TiBe2 has no band gap: it is a metal. For RhBe2, the band gap is zero. ThBe13 is a metal ($E_g$ = 0 eV). LaBe13 has no band gap: it is a metal. What is the band gap of BeGeN2? It is 4.9 eV. CsBe2BO3F2 ($E_g$ = 8.23 eV) is an insulator. How wide is the band gap in BeS? It's 5.5 eV. ZrBe13 is a metal, with no band gap. Be5Ir has a band gap of 0 eV. It is a metal. $E_g$(BaGa2Sb2) = 0.35 eV.